Rb6(PS5)(P2S10)
Forbidden gap: 2.3 eV

Rb2PtI6
Forbidden gap: 1.33 eV

RbCl
Forbidden gap: 8.29 eV

RbZn2BO3Cl2
Forbidden gap: 6.26 eV

RbEuAsS3
Forbidden gap: 2.0 eV

RbHfCuS3
Forbidden gap: 1.7 eV